Band-gap energy
- IrSiY: 0 eV
- Al2SiO5: 9.4 eV
- dicalcium magnesium disilicate (Ca2MgSi2O7): 7.0 eV
- Cd4SiS6: 2.75 eV
- AgYSiS4: 3.18 eV
- Mg2Ge0.8Si0.2: 0.71 eV